Band-gap energy
- CaSiN₂ (orthorhombic): 4.16 eV
- magnesium silicon arsenide: 1.83 eV
- Ca₃SiO: 0.87 eV
- SrMg₃SiN₄: 3.9 eV